Table 7. Band gap of some solids
Material	$E_g$ (eV)
HgMg	0
magnesium silver antimonide (MgAgSb)	0.16
MgTi(NiSb)₂	0.22
magnesium selenide (MgSe)	4.05